Cu1.10Ga1.09Ge0.91S4's gap is about 2.49 eV.

RbCuTeS3 possesses a gap of 1.95 eV.

TlS possesses a gap of 0.9 eV.

With a gap of 0.32 eV, PbTe0.55Se0.35S0.1 is a narrow-gap material.